Band gap
- Cs2PtI6: 1.3 eV
- LaPt5: 0 eV
- Nb3Pt: 0 eV
- Pt: 0 eV
- PtSi: 0 eV
- EuPt4Ge12: 0 eV
- SrPt2As2: 0 eV
- Tl2Pt3: 0 eV
- BaSbPt: 0 eV
- PtSb: 0 eV